| Compound | E_g (eV) |
|---|---|
| ZnPS3 | 3.4 |
| ZnS0.7O0.3 | 3.1 |